Cu2EuGeSe4
Bandgap: 1.74 eV

Cu2PbSiS4
Bandgap: 1.69 eV

Cu2WO4
Bandgap: 1.97 eV

SrCu2O2
Bandgap: 3.3 eV

MgCu2O3
Bandgap: 1.0 eV

NaZrCuSe3
Bandgap: 1.0 eV

BiCu
Bandgap: 0 eV

Cu2BaSnSeS3
Bandgap: 1.8 eV

Cu(NCS)2
Bandgap: 1.3 eV

Cu3AsSe4 (I-42m)
Bandgap: 0.88 eV